| Material | Energy gap (eV) |
|---|---|
| Nb3Au | 0 |
| EuAu5 | 0 |
| NaAu(IO3)4 | 2.6 |
| Au | 0 |
| Mn2Au | 0 |
| AuTeI | 0.9 |